CeIrAl4Si2
Band gap: 0 eV

CeFe2Al10
Band gap: 0.06 eV

Be3Al2Si6O18
Band gap: 8.9 eV

Co2CrAl
Band gap: 0 eV

UPd2Al3
Band gap: 0 eV

Cu1.1Al0.9Se1.9
Band gap: 2.61 eV